Table 7. Energy gap of some solids
Material	Eg (eV)
Ag8GeTe6	0.43
samarium(III) telluride	0.7
Tl2GeTe5	0.17
samarium monotelluride	0.63
caesium telluride (Cs2Te)	3.3
GaSe0.7Te0.3	1.79